Measured properties

According to lab measurements, SmSi2Ni2 (I4/mmm) has a unit cell of a = 4 Å, c = 9.58 Å, 15.3 Å³ per atom.
According to lab measurements, HgI (I4/mmm) has a unit cell of a = 4.92 Å, c = 11.64 Å, 35.2 Å³ per atom.
In the laboratory, NaBH4 (P42/nmc, powder, 10 K) shows a unit cell of a = 4.33 Å, c = 5.87 Å.
In the laboratory, CaTiF5 (C2/c) shows a unit cell of b = 6.61 Å.
In the laboratory, Ge0.5Sn0.5Sb2Te4 (R-3m, 21R layered trigonal, hexagonal setting) shows a unit cell of a = 4.27 Å, c = 41.38 Å.
In the laboratory, Rb3Ag2F7 (Cmce, powder, orthorhombic Ruddlesden-Popper, 300 K) shows a unit cell of a = 21.76 Å, b = 6.36 Å, c = 6.36 Å.
In the laboratory, AgH5C3SIN (P-1, 293 K) shows a unit cell of 14.0 Å³ per atom.
In the laboratory, H16PtC3N4Cl4O (P21/c, 100 K) shows a unit cell of 10.8 Å³ per atom.
According to lab measurements, TbInAu (P-62m) has a unit cell of a = 7.69 Å, c = 3.95 Å, 22.5 Å³ per atom.
In the laboratory, CuBiS2 (Pnma) shows a unit cell of a = 6.12 Å, b = 3.89 Å, c = 14.51 Å, 21.6 Å³ per atom.
In the laboratory, CaRh2Si2 (I4/mmm, powder) shows a unit cell of a = 4.07 Å.
In the laboratory, Zr3TiN4 (Fm-3m) shows a unit cell of a = 4.51 Å.
According to lab measurements, C4H8O5N2 (P21/c, 215 K) has a unit cell of 9.2 Å³ per atom.
According to lab measurements, UBi2 (P4/nmm) has a unit cell of a = 4.45 Å, c = 8.91 Å, 29.3 Å³ per atom.
In the laboratory, SrTmCuS3 (Cmcm, powder, 295 K) shows a unit cell of a = 3.92 Å, b = 12.95 Å, c = 10.07 Å.
In the laboratory, Ba3NbFe3Si2O14 (P321, powder, langasite, 300 K) shows a unit cell of a = 8.52 Å, c = 5.24 Å.